With a forbidden gap of about 4.93 eV, holmium orthoniobate (HoNbO4) is a wide-gap material.

The forbidden gap of holmium manganite (HoMnO3) is 1.35 eV.

The forbidden gap of holmium (Ho) is 0 eV, as it is metallic.

Holmium sesquisulfide is known to have a forbidden gap of 2.58 eV.